Some typical values of the bandgap are 5.3 eV for La2O2SO4, 5.0 eV for Dy2O3, 2.39 eV for CrNbO4, 4.7 eV for Y2O2S, 4.74 eV for PrScO3 and 1.5 eV for BaFe2(PO4)2.